Experimental results

By experiment, one obtains for Er2Be2GeO7 (P-421m, fitted from 150 to 300 K, from a Curie–Weiss fit, on a powder) an effective paramagnetic moment of 9.7 μB.
By experiment, one obtains for CeRh2Si2 (I4/mmm, up to 300 K, from the magnetic susceptibility, on a polycrystal) an effective paramagnetic moment of 2.6 μB.
Measurements on SrDy2O4 (Pnma, by magnetic susceptibility, on a powder) yield an effective paramagnetic moment of 10 μB.
By experiment, one obtains for U3Cu3Sn4 (I-43d, fitted above 30 K, from the magnetic susceptibility, on a single crystal) an effective paramagnetic moment of 3.3 μB.
By experiment, one obtains for Ce2O3 (P-3m1, fitted from 100 to 400 K, from a Curie–Weiss fit, on a polycrystal) an effective paramagnetic moment of 2.4 μB.
Measurements on CuDyGe (P63mc) yield an effective paramagnetic moment of 11 μB.
Measurements on SmAlGe (I41md, in the basal plane, with the field in-plane and a constant term fitted, from a Curie–Weiss fit, on a single crystal) yield an effective paramagnetic moment of 0.68 μB.
Measurements on SmRh2 (Fd-3m, give or take 0.04, with a temperature-independent term in the fit, from the magnetic susceptibility, on a polycrystal) yield an effective paramagnetic moment of 0.77 μB.
By experiment, one obtains for Er2Si3Rh (P63/mmc, roughly, well above 10 K, from the magnetic susceptibility, on a polycrystal) an effective paramagnetic moment of 9.7 μB.